For Rb6(PS5)(P2S10), $E_g$ = 2.3 eV. It takes about 1.99 eV to lift an electron across the gap of Li3InP2. Ni12P5 has no gap: it is a metal. The gap of TlSbP2S6 is about 2.34 eV. NaB3P2S10 has a 3.42 eV gap. NbPS is a metal ($E_g$ = 0 eV). The accepted value for the gap of Na3PS4 is 4.05 eV. The gap in FePSe3 amounts to 1.3 eV. The valence and conduction bands of CeCd3P3 are separated by 0.75 eV. The valence and conduction bands of SrP2 are separated by 1.3 eV.